How wide is the band gap in K2Pb3C3O9F2? It's approximately 4.32 eV. For Pb3P2S8, E_g = 2.4 eV. Zn3Pb3TeP2O14 is characterized by a band gap of 4.9 eV. For Ca3PbN, the band gap is zero.